The bandgap is 2.01 eV for CsCdTmTe3 and 3.17 eV for cesium hexachlorouranate(IV) (Cs2UCl6).